YCo2 is a metal ($E_g$ = 0 eV).

Cobalt ditelluride (CoTe2) has no bandgap: it is a metal.

The accepted value for the bandgap of Bi2YO4Cl is around 2.5 eV.

Rb2SnBr3Cl3 is a wide-gap material whose bandgap is 3.14 eV.

CsSnCl0.3Br2.7 is a semiconductor whose bandgap is approximately 1.87 eV.

For CsPbBr1.2Cl1.8, $E_g$ = 2.65 eV.